The energy gap is 2.0 eV for terbium(IV) oxide, 3.0 eV for Lu0.5Tb0.5VO4, 0 eV for ScTc2 and 0 eV for technetium (Tc).